The bandgap in TbMn2O5 amounts to 1.4 eV.

Going from MnSb2Se4 to LaOMnAs, the bandgap rises from 0.31 eV to 1.07 eV.

The bandgap of manganese silicide is 0 eV, as it is metallic.

Na8Mn2(Ge2Se6)2 has a 1.95 eV bandgap.

Consider Zn0.51Mn0.49Ga2Se4, which has a bandgap of 2.38 eV.

It takes 0.3 eV to lift an electron across the bandgap of Pr0.5Sr0.5MnO3.

Mn2Ga2S5's bandgap is about 1.58 eV.

Manganese arsenide is a metal (E_g = 0 eV).

UMn2Ge2 is a metallic conductor, and has no bandgap.